Experimental results

H3C4O2F3 (P21/c, 190 K) by measurement -> unit cell 11.22 Å³ per atom
VNbTaRe (Im-3m) by measurement -> unit cell a = 3.175 Å